Band gap
- Mn0.5Cd0.5S: 2.24 eV
- Cd0.56Mg0.44Se: 2.7 eV
- CdYb2S4: 2.5 eV
- cadmium(II) oxide: 0.84 eV
- cadmium diphosphide (CdP2): 2.02 eV
- CdDy2S4: 2.5 eV
- Na6Cd7S10: 2.62 eV
- Cd0.99Be0.01Te: 1.53 eV
- Cd3Mg: 0 eV
- Cd0.95Be0.05Te: 1.64 eV